Band gap
- Cs2AgTlBr6: 0.95 eV
- Cs2O: 2.0 eV
- Cs3Bi2Br9: 2.54 eV
- CsZr0.5W1.5O6: 3.5 eV
- CsSnCl2.7Br0.3: 2.71 eV
- Cs2HgSe2: 2.9 eV